CaTl₃ is a metal, with no band gap.

Y₂C₃ is metallic, so its band gap is 0 eV.

WC has no band gap: it is a metal.

Fe₃C has a band gap of 0 eV. It is a metal.

Al₄SiC₄'s band gap is 2.5 eV.

B4.3C has a band gap of around 2.09 eV.